CaMo6S8 is a metal (Eg = 0 eV). It takes approximately 2.8 eV to lift an electron across the band gap of silver gallium germanium sulfide. K3Ta2AsS11 is known to have a band gap of around 2.21 eV. The valence and conduction bands of CdSnSCl2 are separated by 2.87 eV. What is the band gap of ZrSnS3? It is around 1.16 eV. Cobalt antimony sulfide (CoSbS) (Eg = 0.69 eV) is a semiconductor. The conduction band of TlSbP2S6 lies around 2.34 eV above its valence band. Eg(ZnS0.5Te0.5) = 2.36 eV. For Ag5SbS4, Eg = 1.6 eV. The accepted value for the band gap of ytterbium(III) sulfide is approximately 2.38 eV.